LiLu(MoO4)2 is known to have a band gap of approximately 3.58 eV. The band gap of LuGa3 is 0 eV, as it is metallic. The band gap of LuNi4P2 is 0 eV, as it is metallic. The band gap of B4LuRu4 is 0 eV, as it is metallic. How wide is the band gap in Lu0.5Pr0.5VO4? It's about 3.21 eV. The valence and conduction bands of lutetium oxyorthosilicate are separated by about 6.6 eV. Ir3Lu is metallic, so its band gap is 0 eV. Lutetium sesquisulfide has a band gap of 3.18 eV. Lutetium triiodide (E_g = 4.2 eV) is a wide-gap material. Take the band gap of lutetium manganite (LuMnO3) to be approximately 1.1 eV.